Experimental results

formula & method & elastic constant C12 [GPa] \\
\hline
Pr (P63/mmc, 295 K) & experiment & 23 \\
Fe3.94Ni3.06 (Fm-3m) & experiment & 142 \\